Rb1.54Cu0.77Ti7.23O16
Band gap: 2.35 eV

Cu2I2Se6
Band gap: 1.95 eV